Table 5. Band gap of some solids
Material	Eg (eV)
Ba3S(GeOS3)	3.63
Rb2Ag2GeSe4	1.83
HfGeTe4	0.6
CsLaGeS4	3.6
Y6Ge2.5S14	1.71
Cs2HgGe3S8	3.27